Forbidden gap
- TlBiP2Se6: 1.23 eV
- Eu3In2P4: 0.5 eV
- palladium diphosphide (PdP2): 0.65 eV
- lithium orthophosphate (Li3PO4): 8.0 eV
- As0.19P0.81: 0.2 eV
- CsCuPSe3: 2.44 eV
- Li3AlP2: 2.75 eV
- KSrPS4: 3.92 eV
- P (black): 0.3 eV
- In(PO3)3: 5.6 eV